## UNi5 (F-43m): Nearest U-U distance (a/sqrt2) when all the Ni is replaced by Cu, in the isostructural end member UCu5 of the UNi5-xCux series; it is up from 4.796 A in unsubstituted UNi5
Measured results
value: 4.973 A

## BaTiO3 (Pm-3m, film, 48 nm): Out-of-plane cell length of the BaTiO3 layers in a (001) (BaTiO3)10/(SrTiO3)10 superlattice on SrTiO3, probably partly relaxed, taken from X-ray peaks with the SrTiO3 layers assumed to keep their bulk spacing (bulk tetragonal BaTiO3 has c = 4.038 A)
Measured results
value: 4.201 A

## U3Si (Pm-3m): Lattice constant a of tetragonal U3Si (I4/mcm, 16-atom cell, whose a corresponds to √2 times the cubic Pm-3m lattice constant)
Measured results
value: 6.035 A

## BaRuO3 (P63/mmc, 6-layer polytype, powder, 300 K): Metal-metal distance across the shared face of the octahedral dimer (4f sites, 83% Ru and 17% Fe) in 6H BaRuO3 with 35% of the Ru replaced by Fe, at 300 K
Measured results
value: 2.631 A

## GaP (F-43m, nanostructure): Hexagonal lattice constant a of GaP grown in the wurtzite structure instead of zinc blende (the value itself, not a difference)
Measured results
value: 3.8419 A

## BiI (C2/m, 135 K): Lattice constant c of alpha-Bi4I4 (C2/m, two layers per cell, monoclinic angle 92.979 deg) at 135 K; it nearly halves to 10.4811 A in the same crystal as beta-Bi4I4 (C2/m, one layer per cell, 107.885 deg) at 302 K
Measured results
value: 19.841 A

## InP (F-43m): In-P nearest-neighbour bond length in In0.34Ga0.66P (66% of the In replaced by Ga), shortened from 2.531 A in pure InP
Measured results
value: 2.506 A

## NaAlSi (P4/nmm, powder, 295 K): Lattice constant c under a pressure of 5.2 GPa at room temperature (absolute value; down from 7.40 Å at 0.25 GPa)
Measured results
value: 7.12 A

## FeSe2 (Pnnm): Lattice constant c (Pnnm) under 17.3 GPa at room temperature (3.5859 A at ambient pressure)
Measured results
value: 3.4492 A

## CaF2 (Fm-3m, nanostructure): Er-F first-shell bond length around Er3+ on the Ca site in CaF2 with 5 mol% Er (8 F neighbours), shorter than the host's Ca-F bond
Measured results
value: 2.26 A

## ZnNi (Pm-3m): Lattice constant a of the tetragonal P4/mmm (AuCu-type) form of NiZn, given for the four-atom face-centred cell; this is sqrt(2) times the a of the two-atom cell that compares with the CsCl-type cube
Measured results
value: 3.895 A

## As2Se3 (P21/c, powder): Long in-layer lattice repeat (a of the P21/n cell, beta near 90 degrees) of As2Se3 with S on about 31% of the Se sites, As2.16Se1.91S0.93
Measured results
value: 11.86 A

## CeO2 (Fm-3m): Ce-O nearest-neighbour bond length in CeO2 with 30% of the Ce replaced by La
Measured results
value: 2.323 A

## InTe (Fm-3m): Cubic lattice constant (one formula unit per cell) of the CsCl-type (Pm-3m) phase that rocksalt InTe turns into on compression. It is the compressed high-pressure phase, not a zero-pressure value; the database record does not state the pressure
Measured results
value: 3.61 A

## TaB2 (P6/mmm, polycrystal): Lattice constant c of strongly boron-deficient TaB2 (boron vacancies; coexisting with Ta3B4), against 3.286 A for a boron-rich sample of about TaB2.03: boron deficiency shortens c by about 1.9%. The microprobe gave TaB1.29, which probably overstates the vacancy content
Measured results
value: 3.224 A

## BaTi(SiO3)3 (P-6c2): Ti-O bond length of the TiO6 octahedron under 4.01 GPa of hydrostatic compression (uncertainty 0.014 A), down from 1.950 A at ambient pressure
Measured results
value: 1.913 A

## AlF3 (R-3c, powder, 295 K): Hexagonal lattice constant a of R-3c AlF3 compressed to 39.1 GPa, down from 4.9295 Å at ambient pressure
Measured results
value: 4.239 A

## SnO2 (P42/mnm, film): Distance from Pt on the Sn site to its second-nearest Sn neighbours (corner-sharing octahedra) in rutile SnO2 with 5 at% Pt (the matching Sn-Sn distance in undoped SnO2 is 3.73 A)
Measured results
value: 3.68 A

## CaO (Fm-3m, powder): Bowing parameter of the cubic lattice constant of rocksalt Cd1-xCaxO between CdO and CaO, from a quadratic fit in x; positive here means the lattice constant lies below Vegard's straight line
Measured results
value: 0.03088 A

## In2Se3 (R3m, powder, 295 K): Lattice constant c (hexagonal axes, three quintuple layers) of R3m α-In2Se3 under 0.4 GPa of hydrostatic pressure at room temperature
Measured results
value: 28.397 A

## HgSe (F-43m): Shortest of the three pairs of Hg-Se neighbour distances in HgSe after its change from zinc blende to the trigonal cinnabar structure (P3121/P3221), measured under a pressure of 2.25 GPa
Measured results
value: 2.541 A

## ZrGe2 (Cmcm, film): Mean second-shell Zr-Zr distance (+/-0.02 A) in C49 Zr(Ge1-xSix)2 with a fraction x = 0.50 of the Ge replaced by Si
Measured results
value: 3.72 A

## MnPd3 (I4/mmm, powder, 295 K): Lattice constant c (16-atom cell) of paramagnetic MnPd3 at 295 K, above the 200 K Neel temperature (Mn spins disordered, not absent; includes thermal expansion)
Measured results
value: 15.624 A

## Mo (Im-3m): Fe-Mo first-neighbour distance around substitutional Fe in ion-implanted bcc Mo (about 2.5 at.% Fe at peak, as implanted, with about a quarter of the neighbouring sites vacant); the Mo-Mo distance in pure Mo is 2.725 A
Measured results
value: 2.7 A

## CdTe (F-43m): Upper bound on the change, in either direction, of the Hg-Te and Cd-Te nearest-neighbour bond lengths in Hg1-xCdxTe between x = 0.15 and 1.0 (both stay constant within this amount)
Measured results
value: 0.008 A

## Ba5Nb4O15 (P-3m1, powder): Lattice constant a with a nominal 0.5 mol% Zr substituted for Nb; slightly larger than the 5.7942 A of the undoped sample made the same way
Measured results
value: 5.7959 A

## FeSe2 (Pnnm): Lattice constant a (Pnnm) under 1.7 GPa at room temperature (4.801 A at ambient pressure)
Measured results
value: 4.771 A

## KCu4Se3 (P4/mmm): Thickness along c of the Se-alkali-Se slab when all K is replaced by Cs (isostructural CsCu4Se3), up from 3.85 A in KCu4Se3
Measured results
value: 4.43 A

## NiH2SO5 (C2/c, 298 K): Length of the Ni-O bond to the water molecule that bridges the octahedral chains along [001] in C2/c NiSO4·H2O under 2.3 GPa of hydrostatic pressure (not uniaxial stress); it shortens from 2.105 A at 0.6 GPa and 2.115 A at ambient pressure
Measured results
value: 2.088 A

## InSe (R3m): Lower end of the range of the hexagonal lattice constant a, 3.985 to 3.921 A, of In-rich GaxIn1-xSe crystals, in which Ga replaces In up to the miscibility limit x = 0.2; the lattice shrinks with Ga (a itself, not a change)
Measured results
value: 3.921 A

## AlHO2 (Pmn21, 295 K): Lattice constant normal to the n glide (b in both P21nm and standard Pmn21) at 5.27 GPa, down from 4.2259 A at ambient pressure
Measured results
value: 4.1613 A

## BaO2 (I4/mmm, powder, 300 K): Lattice constant a (along the O-O dumbbells) of the high-pressure Cmmm phase of BaO2 (Z=2), formed from I4/mmm, measured at 49.4 GPa and room temperature
Measured results
value: 5.7551 A